For Cu2CdGeSe4, the band gap is approximately 1.2 eV.

The band gap of Zn0.59Be0.41Se is 3.64 eV.